With a band gap of 3.2 eV, barium copper sulfide fluoride is a wide-gap material.

Cu0.665Ga0.635Ge0.36S2 exhibits a band gap of approximately 2.28 eV.

Ba2Cd2Cu2S5 has a band gap of 2.21 eV.

KMnCuTe2 has a 0.95 eV band gap.